{"formula": "Hf2Ge (I4/mcm, polycrystal): Unit-cell volume (12 atoms) with all Ge replaced by Al, at x = 1 of the continuous solid solution Hf2Ge1-xAlx; it rises from 230.19 Å^3 at x = 0, the cell parameters lying below Vegard's line in between", "source": "experimental", "value [Å^3]": 246.46}